VB is a metal (Eg = 0 eV). The valence and conduction bands of RbVO3 are separated by 3.1 eV. What is the energy gap of V11Ge8? It has none, as it is a metal. V3Ge has an energy gap of 0 eV. It is a metal. LaVO4 exhibits an energy gap of around 3.5 eV. Sr2V2O7 (Eg = 2.97 eV) is a semiconductor.